Consider Ce6Si4S17, which has a band gap of 2.56 eV. ZrSiO4 possesses a band gap of about 6.5 eV. Ag2In2SiSe6 (E_g = 1.68 eV) is a semiconductor. The band gap of Mn3Si is 0 eV, as it is metallic. The band gap of Yb2AlSi2 is 0 eV, as it is metallic. What is the band gap of TiSiRu2? It is 0.24 eV. With a band gap of approximately 1.3 eV, BaSi2 is a semiconductor. The accepted value for the band gap of FeSi4P4 is 1.18 eV. Lu2Fe3Si5 is a metal (E_g = 0 eV). What is the band gap of TaReSi? It has none, as it is a metal.